What is the energy gap of Tc₃W₂? It has none, as it is a metal. Tc is a metal (Eg = 0 eV). Cu₃TbS₃ has a 1.62 eV energy gap. For Tb₄GaSbS₉, the energy gap is 2.44 eV.